Table 2. Gap of some solids
Material	E_g (eV)
C₁₄H₁₀	3.9
NH₄Be₂BO₃F₂	8.12
Ba1.724H2.447Cl	3.1
NH₄H₂PO₄	6.8
C₁₈H₁₀Cl₂O₂S₂	2.08
NaH₄C₃N₃O₄	5.06